GeAs
Band gap: 0.8 eV

HfGe
Band gap: 0 eV

Li2SrGeS4
Band gap: 3.75 eV

EuCdGeS4
Band gap: 2.5 eV

V2GeN
Band gap: 0 eV

Mg2Ge0.6Si0.4
Band gap: 0.75 eV